Table 5. Bandgap of some solids
Material	E_g (eV)
niobium diarsenide	0
In0.91Ga0.09As	0.47
LaOs4As12	0
NaAsS2	2.23
KHgAs	0.14
Ba2As1.25Sb0.75S5	1.82